For tantalum digermanide (TaGe2), the energy gap is zero.

How wide is the energy gap in indium germanate? It's 4.43 eV.

The energy gap of Tl2GeTe5 (0.17 eV) is narrower than that of Sr2CoGe2S6O (2.77 eV).